The band gap of Cu2MnSnSe4 is around 0.88 eV. InSb2Se4Br has a band gap of 1.35 eV.